Table 6. Band-gap energy of some solids
Material	$E_g$ (eV)
K2V3O8	0.5
KSb5S8	1.82
potassium graphite (KC8)	0
KSF	9.6